compound	value (measured) [degC]
BaTiO3 (Pm-3m, polycrystal): Ferroelectric Curie temperature (cubic paraelectric above, tetragonal ferroelectric below) of BaTiO3 ceramic doped with 1.0 mol% Ta on the Ti site: about 110 degC, lowered from the 120 degC that the source quotes for pure BaTiO3	110
MgTi2O5 (Cmcm): Lower limit of thermodynamic stability at 1 bar of MgTi2O5 with half of its Mg replaced by Fe2+ (Mg0.5Fe0.5Ti2O5, armalcolite): below this temperature it decomposes to rutile plus (Fe,Mg)TiO3 ilmenite	1010
BaNbO3 (Pm-3m, polycrystal): Upper bound on the temperature at which 1:2 Zn/Nb order on the B site gives way to disorder on heating, when Zn replaces one third of the Nb, Ba(Zn1/3Nb2/3)O3 (the transition occurs below this temperature)	1380
Ti (P63/mmc, polycrystal): Eutectoid temperature of Ti-Sc, at 8.5 wt% Sc (about 9 at%): the temperature above which Sc-saturated hcp (alpha) Ti and hcp Sc transform on heating to the bcc (beta) solid solution	875
BeO (P63mc): Temperature at which the high-temperature beta phase of BeO (later indexed as P42/mnm) reverts to wurtzite on cooling at ambient pressure (± 50 °C)	1980
LaNbO4 (I41/a): Temperature of the monoclinic (fergusonite) to tetragonal (scheelite) structural transition in undoped LaNbO4, the reference point for the As-substituted series; tetragonal above it	495
KBiS2 (R-3m, powder): Approximate K/Bi ordering temperature of KBiS2 on cooling at 7.5 °C/min: disordered rock salt (Fm-3m) orders into alternate K and Bi layers (R-3m), with a broad exothermic peak that lies below the 480 °C of the transition on heating	405
LiTaO3 (R3c, powder): Approximate ferroelectric-to-paraelectric transition temperature of Li0.85Mn0.075TaO3 (Mn on 7.5% of Li sites, with Li vacancies), from Raman spectra on heating; undoped LiTaO3 gave 650 degC by the same method	580
TiPd (Pmma): Austenite finish temperature (orthorhombic B19 to cubic B2, on heating) with 2 at.% Hf in place of Ti (Ti48Pd50Hf2), down from 587 degC in undoped TiPd	570
Ti3Al (P63/mmc, polycrystal): Temperature at which Al-rich D019-ordered Ti3Al, coexisting with TiAl and B2 beta, transforms to disordered hcp alpha, with 9.4 at% Nb in the alloy (Ti-39.8Al-9.4Nb); 1137 C without Nb	1171
SiO2 (P3221): Temperature of the structural alpha-to-beta quartz transition with 38 mass% GeO2 (about 26% of the Si replaced by Ge): 840 degC, raised from 573 degC in pure quartz	840
YTaO4 (C2/c, powder): Temperature of the ferroelastic monoclinic (fergusonite) to tetragonal (scheelite) transition of undoped YTaO4, the zero-Zr reference of a series in which Zr replaces Y and Ta equally and lowers the transition	1426